Table 3. Bandgap of some solids
Material	Eg (eV)
KB3P2S10	3.49
Na3InP2	1.37
Li4P2S6	3.74
TlBiP2S6	1.81
KBiP2S6	2.3
CdAg2(PS3)2	2.49
LaIrP	0
Rb2InP2S7	3.23
Zn3P2	1.5
EuNi2P4	0